Experimental results

By experiment, one obtains for Y3Fe5O12 (Ia-3d, 300 K) a thermal conductivity of 7.4 W/(m K). By experiment, one obtains for Bi0.5Sb1.5Te3 (R-3m, subtracted, 300 K) a thermal conductivity of 1 W/(m K). By experiment, one obtains for CuCr1.1Sn0.9S4 (Fd-3m, 96.94% dense, 323 K) a thermal conductivity of 1.35 W/(m K). By experiment, one obtains for Ca1.004Mg0.982Fe0.011Mn0.003C2O6 (R-3, along c, 295 K) a thermal conductivity of 6.6 W/(m K). By experiment, one obtains for InAs (P63mc, nanostructure, 70 nm, along c, 295 K) a thermal conductivity of 14 W/(m K). By experiment, one obtains for Zn0.74Be0.26Se (F-43m, 295 K) a thermal conductivity of 4.297 W/(m K). By experiment, one obtains for TlAsS2 (P21/c, 300 K) a thermal conductivity of 0.95 W/(m K). Measurements on Yb(CdSb)2 (P-3m1, subtracted, 295 K) yield a thermal conductivity of 1.8 W/(m K). By experiment, one obtains for LiInS2 (Pna21, along c, 300 K) a thermal conductivity of 7.6 W/(m K). By experiment, one obtains for CdS (P63mc, 300 K) a thermal conductivity of 16 W/(m K). Measurements on PbBi4Te7 (P-3m1, along c, subtracted, 295 K) yield a thermal conductivity of 0.52 W/(m K). Measurements on Bi2Se3 (R-3m, in the basal plane, subtracted, 300 K) yield a thermal conductivity of 2.39 W/(m K). Measurements on BaWO4 (I41/a, along c, at 323 K, by the laser flash method, on a single crystal) yield a thermal conductivity of 2.26 W/(m K). Measurements on Ba3Sr7(SnO3)10 (Pnma, 300 nm, 295 K) yield a thermal conductivity of 2.8 W/(m K). By experiment, one obtains for Ba0.999La0.001F2.001 (Fm-3m, 300 K) a thermal conductivity of 6.2 W/(m K). By experiment, one obtains for AlN (P63mc, 295 K) a thermal conductivity of 285 W/(m K). Measurements on BN (P63/mmc, along c, 295 K) yield a thermal conductivity of 3.3 W/(m K). By experiment, one obtains for CuGaTe2 (I-42d, polycrystal, 97% dense, 300 K) a thermal conductivity of 5.5 W/(m K). By experiment, one obtains for Cs2Pb(ICl)2 (I4/mmm, along c, 295 K) a thermal conductivity of 0.37 W/(m K). Measurements on Ca4.9Nd0.1P3O12F (P63/m, in the basal plane, 295 K) yield a thermal conductivity of 1.9 W/(m K). By experiment, one obtains for Sc0.16Al0.84N (P63mc, 400 nm, along c, 295 K) a thermal conductivity of 4.5 W/(m K). Measurements on LiGaS2 (Pna21, along b, at 296.7 K, by the laser flash method, on a single crystal) yield a thermal conductivity of 9.11 W/(m K). By experiment, one obtains for LaCuSeO (P4/nmm, polycrystal, 90.4% dense, 295 K) a thermal conductivity of 3.06 W/(m K). Measurements on CaMg(SiO3)2 (C2/c, 300 K) yield a thermal conductivity of 5.38 W/(m K).